| Crystal | E_g (eV) |
|---|---|
| NiTi | 0 |
| CeNi5 | 0 |
| Sr2Ni0.6Zn0.4TeO6 | 3.8 |
| Cu0.9Ni0.1 | 0 |
| NiHf2 | 0 |
| nickel niobate | 2.2 |